Experimental results

composition	Néel temperature (lab-measured) [K]
MnCl2 (R-3m, by heat capacity measurements)	1.96
TbTe3 (Cmcm, by magnetisation, calorimetry and resistivity)	5.78